The band gap of Ce₂Sn₅ is 0 eV, as it is metallic. CeIr₃ is a metallic conductor, and has no band gap. CsCuCe₂S₆ is a semiconductor. Its band gap is about 2.0 eV. Ce₇Ni₃ has a band gap of 0 eV. It is a metal.